The conduction band of K0.8Ti1.73Li0.27O4 lies 3.79 eV above its valence band.

Ti₂S is a metal, with no band gap.

The band gap in CsLa₂Ti₂NbO₁₀ amounts to 3.85 eV.

For BaTi₄O₉, E_g = 3.7 eV.

Ti0.993V0.007O2 possesses a band gap of about 3.18 eV.

Li₂Ti₆O₁₃ is a wide-gap material whose band gap is 3.52 eV.